Yb3In3Ge2Au is a metal (Eg = 0 eV). EuRhIn is a metal (Eg = 0 eV).